BaZnF4 (Cmc21, along c) was studied experimentally, and its electric polarisation equals 9.7 μC/cm².